composition, source, value [1e-2 Ta fraction x]
"MoSe2 (P63/mmc): Ta fraction x at and above which Mo1-xTaxSe2 conducts like a semimetal, Ta acting as an acceptor; at x = 0.0012 it is still a nondegenerate semiconductor", measured, 0.56